La₂CrO₆ possesses a band gap of 2.39 eV. LaNiSi is a metal, with no band gap. What is the band gap of LaNi₁₂B₆? It has none, as it is a metal. AgLaSiS₄ (P21/c)'s band gap is 3.33 eV.